Co8.1Fe0.9S8 (Fm-3m) | experimental | unit cell a = 9.946 Å
CaPtF6 (R-3) | experimental | unit cell a = 5.24 Å, c = 14.78 Å, 14.64 Å³ per atom
EuZn13 (Fm-3c) | experimental | unit cell a = 12.21 Å, 16.25 Å³ per atom
Zn3P2 (P42/nmc) | experimental | unit cell a = 8.097 Å, c = 11.45 Å, 18.77 Å³ per atom
GdAl2Ge2 (P-3m1, polycrystal) | experimental | unit cell a = 4.242 Å, c = 6.699 Å
C18H12CoN2S2 (P21/c, 138 K) | experimental | unit cell 9.95 Å³ per atom
Dy2Co3Si5 (C2/c) | experimental | unit cell 14.69 Å³ per atom
MgTi2O5 (Cmcm) | experimental | unit cell a = 3.746 Å, b = 9.746 Å, c = 9.994 Å
Ba2YTaO6 (Fm-3m) | experimental | unit cell a = 8.435 Å
Ce6Mg23As (Fm-3m, 298 K) | experimental | unit cell a = 14.573 Å, 25.79 Å³ per atom
Ca3B2O6 (R-3c) | experimental | unit cell a = 8.631 Å, c = 11.855 Å, 11.59 Å³ per atom
CeAu4.2Cd1.8 (I4/mmm) | experimental | unit cell a = 7.144 Å, c = 5.5 Å